E_g(Mg2SiO4) = 8.7 eV. For MgEr2S4, the band gap is 2.38 eV. E_g(Mg3N2) = 2.8 eV. E_g(CaMg1.42Zn0.58N2) = 2.8 eV.